Table 8. Band gap of some solids
Material	$E_g$ (eV)
lanthanum(III) hydride (LaH3)	1.87
La3GaS5O	2.3
LaBrC	0
CuLaPbS3	1.5